In8S2.82Te12.18
Bandgap: 1.12 eV

ZnGaTe₂
Bandgap: 1.2 eV

La₂Te₃
Bandgap: 1.4 eV

RuTe₂
Bandgap: 0.25 eV